The gap in Y2Ta2O5N2 amounts to approximately 2.2 eV.

Ca3PbN is metallic, so its gap is 0 eV.

Zn2NBr possesses a gap of approximately 3.28 eV.

CH6BF4N3 is an insulator with a gap of 6.42 eV.